How wide is the band gap in BiBr? It's 0.22 eV. With a band gap of about 1.2 eV, CuTe2Br is a semiconductor. NiBr2 has a 3.5 eV band gap. The band gap is 4.5 eV in CdBr2, against 2.36 eV in Cs3Sb2Br9. It takes about 2.2 eV to lift an electron across the band gap of Cu6PS5Br.